The band gap is 12.0 eV for calcium difluoride, 3.9 eV for KPb2C2O6F, 3.62 eV for Sn3PO5F, 3.06 eV for Sr2SnS3F2, 2.8 eV for silver(I) fluoride and 2.24 eV for Sr2SnSe3F2.